{"formula": "Sr2TiO4 (I4/mmm, film, 50 nm)", "source": "measured", "unit cell": "c = 12.6 Å"}
{"formula": "Gd3Fe5O12 (Ia-3d, 296 K)", "source": "measured", "unit cell": "a = 12.471 Å"}
{"formula": "H7C2SN3 (P21/c, 200 K)", "source": "measured", "unit cell": "9.46 Å³ per atom"}
{"formula": "C4H12Cl2PtS2 (P21/c, powder, 295 K)", "source": "measured", "unit cell": "b = 6.035 Å"}
{"formula": "TlS (I4/mcm)", "source": "measured", "unit cell": "a = 7.786 Å, c = 6.8 Å, 25.76 Å³ per atom"}
{"formula": "Ba2Nd2Co4O11 (Pmmm)", "source": "measured", "unit cell": "a = 3.893 Å, b = 7.57 Å, c = 7.842 Å, 12.16 Å³ per atom"}
{"formula": "Cu0.925In0.925Mn0.15Se2 (I-42d)", "source": "measured", "unit cell": "a = 5.792 Å, c = 11.635 Å"}
{"formula": "CeB4ClO8 (Cc, 100 K)", "source": "measured", "unit cell": "12.21 Å³ per atom"}
{"formula": "Sr0.9Bi0.1Zn0.05Ti0.95O3 (Pm-3m, cubic perovskite, 300 K)", "source": "measured", "unit cell": "a = 3.908 Å"}
{"formula": "SrAu2Si2 (I4/mmm)", "source": "measured", "unit cell": "a = 4.37 Å, c = 10.14 Å"}
{"formula": "CuFePt6 (Pm-3m)", "source": "measured", "unit cell": "a = 3.864 Å"}
{"formula": "Pd5InAs (P4/mmm, powder)", "source": "measured", "unit cell": "a = 3.987 Å, c = 6.985 Å"}
{"formula": "C3H12BN (R3m, 150 K)", "source": "measured", "unit cell": "a = 9.079 Å, c = 5.892 Å"}
{"formula": "C7H7N3O2S (P-1, 294 K)", "source": "measured", "unit cell": "11.12 Å³ per atom"}
{"formula": "Bi2Te1.8384S1.1306I0.01 (R-3m)", "source": "measured", "unit cell": "c = 29.628 Å"}
{"formula": "C5H11O6N (P1, 120 K)", "source": "measured", "unit cell": "8.62 Å³ per atom"}
{"formula": "CeTl5Cu2N12O24 (Pn-3)", "source": "measured", "unit cell": "a = 10.79 Å, 14.28 Å³ per atom"}
{"formula": "ThTl3F7 (P21/m, 293 K)", "source": "measured", "unit cell": "17.95 Å³ per atom"}
{"formula": "Zn0.3Fe0.7Cu2GeSe4 (I-42m)", "source": "measured", "unit cell": "a = 5.583 Å, c = 11.118 Å"}
{"formula": "Ge3Bi2Te6 (R3m, powder)", "source": "measured", "unit cell": "a = 4.273 Å"}
{"formula": "BaMnFeF7 (C2/c, 295 K)", "source": "measured", "unit cell": "13.60 Å³ per atom"}
{"formula": "Te2MoO7 (P21/c)", "source": "measured", "unit cell": "14.51 Å³ per atom"}
{"formula": "Ce5C2Cl9 (P-1)", "source": "measured", "unit cell": "23.93 Å³ per atom"}
{"formula": "Sn0.95Mn0.05O2 (P42/mnm, doped, rutile (cassiterite))", "source": "measured", "unit cell": "a = 4.73 Å, c = 3.191 Å"}
{"formula": "InCuSe2 (I-42d)", "source": "measured", "unit cell": "a = 5.78 Å"}
{"formula": "Sb2Te3 (R-3m, rhombohedral layered tetradymite type, hexagonal setting, 300 K)", "source": "measured", "unit cell": "a = 4.267 Å, c = 30.468 Å"}
{"formula": "SrPt5 (P6/mmm)", "source": "measured", "unit cell": "a = 5.39 Å, c = 4.37 Å"}
{"formula": "Ba2CaOsO6 (Fm-3m, powder, B-site ordered cubic double perovskite, 3.5 K)", "source": "measured", "unit cell": "a = 8.346 Å"}
{"formula": "Mn2CoGa (F-43m, polycrystal)", "source": "measured", "unit cell": "a = 5.862 Å"}
{"formula": "C13H6F4O4S (P212121, 120 K)", "source": "measured", "unit cell": "a = 6.252 Å, b = 7.372 Å, c = 26.471 Å"}
{"formula": "C6H6O4N2S (Cc, 291 K)", "source": "measured", "unit cell": "10.65 Å³ per atom"}
{"formula": "K2OsCBr5O (Pna21)", "source": "measured", "unit cell": "a = 14.294 Å, b = 7.304 Å, c = 10.677 Å, 27.87 Å³ per atom"}